BaBiSe3
Band gap: 0.9 eV

Ba2SnSe3F2
Band gap: 2.49 eV